CsCuPSe3 is known to have a gap of 2.44 eV.

The accepted value for the gap of CuGe2P3 is 0.9 eV.

Cu3HoS3 is a semiconductor with a gap of about 1.65 eV.

Cu0.55Ag0.4InTe2 has a gap of around 0.89 eV.

Cesium copper tribromide (CsCuBr3) is a semiconductor. Its gap is about 1.8 eV.

CuRhO2 (Eg = 1.9 eV) is a semiconductor.

BiCuTeO is a narrow-gap material whose gap is 0.4 eV.

BaGdCuSe3 (Eg = 1.96 eV) is a semiconductor.

For UCu2Si2, the gap is zero.

LiVCuO4's gap is 2.15 eV.